Measured properties

compound	unit cell (experimental)
Er2Mn2O7 (Fd-3m)	a = 9.875 Å